[experimental] RuAs2 (Pnnm, powder, optical reflectance, 300 K): band gap = 0.8 eV
[experimental] ErFeO3 (Pnma, nanostructure): band gap = 2.1 eV
[experimental] Sb2S1.47Se1.53 (Pnma, orthorhombic stibnite-type alloy, UV-vis-NIR transmission): band gap = 1.31 eV
[experimental] Bi2S3 (Pnma, nanostructure, orthorhombic, UV-vis diffuse reflectance): band gap = 1.22 eV
[experimental] CsGeI3 (R3m): band gap = 1.63 eV
[experimental] Sr2ScO3F (I4/mmm, powder, K2MgF4-type layered perovskite, diffuse reflectance spectroscopy): band gap = 5.38 eV
[experimental] BaCu3InS4 (Ama2, UV-vis diffuse reflectance): band gap = 2.02 eV
[experimental] TiO2 (C2/m, nanostructure, diffuse reflectance at room temperature): band gap = 3.24 eV